| Compound | $E_g$ (eV) |
|---|---|
| BiMnO3 | 0.9 |
| KSc(SeO3)2 | 5.4 |